Tm₂O₃
Band gap: 5.4 eV

Ca₂V₂O₇
Band gap: 2.67 eV

Cu₆Ge₆O₂₄H₁₂
Band gap: 3.76 eV

Fe₂TiO₄
Band gap: 2.12 eV

Sr0.95Ti0.995Cu0.005O3
Band gap: 3.3 eV

AgCrO₂
Band gap: 1.68 eV